Laboratory data

K2Zn6O7 (P42nm) | measured | unit cell a = 10.912 Å, c = 3.325 Å, 13.20 Å³ per atom
NbTe4 (P4/mcc, powder, 295 K) | measured | unit cell a = 6.502 Å, c = 6.836 Å
Rb2Hg2PdBr8 (C2/m) | measured | unit cell 31.24 Å³ per atom
C8H3S3 (C2/c, 160 K) | measured | unit cell 12.73 Å³ per atom
FeAs2 (Pnnm) | measured | unit cell a = 5.301 Å, b = 5.986 Å, c = 2.882 Å, 15.24 Å³ per atom
Hg2IO (C2/c) | measured | unit cell 25.21 Å³ per atom
Sm2FeCoO6 (Pnma) | measured | unit cell c = 5.355 Å
K3VS4 (Pnma, orthorhombic K3[VS4], Pnma setting, 130 K) | measured | unit cell a = 9.09 Å, b = 10.495 Å, c = 9.083 Å
C8H15Si (P-1, 178 K) | measured | unit cell 9.78 Å³ per atom
C9H11Br2HgS (P-1, 293 K) | measured | unit cell 12.64 Å³ per atom
In0.85Ni0.15TaO3.925 (P2/c) | measured | unit cell c = 5.151 Å
C6H12N4O8Si (P-1, 173 K) | measured | unit cell a = 7.224 Å, b = 7.411 Å, c = 12.281 Å
U5Ge3 (P63/mcm) | measured | unit cell a = 8.577 Å, c = 5.79 Å, 23.05 Å³ per atom
Bi2Mo3O12 (P21/c) | measured | unit cell 13.99 Å³ per atom
Ba2Ni3F10 (C2/m) | measured | unit cell 13.36 Å³ per atom
Zn1.685In2.21S5 (P63mc) | measured | unit cell a = 3.851 Å, c = 30.85 Å